Another example is CdGa₄Sb₄Te, with a band gap of 0.8 eV. How wide is the band gap in ZnSb₂O₆? It's approximately 3.38 eV. ZrIrSb is a semiconductor with a band gap of about 1.9 eV. KV₃Sb₅ is a metal, with no band gap. How wide is the band gap in Sr3.00N0.92O0.060Sb1.00? It's 1.15 eV. PdSb is a metal ($E_g$ = 0 eV). SbO₂ exhibits a band gap of 3.26 eV. Nb₃Sb is a metal, with no band gap. Eu(CdSb)₂ is characterized by a band gap of approximately 0.52 eV. KSbS₂ has a 1.67 eV band gap.